Experiments find that CaAlSi (P-6m2, by susceptibility, resistivity and heat capacity, on a single crystal) has a superconducting temperature of 6.5 K.
Experiments find that LiGa2Ir (Fm-3m, by heat capacity, on a polycrystal) has a superconducting temperature of 2.94 K.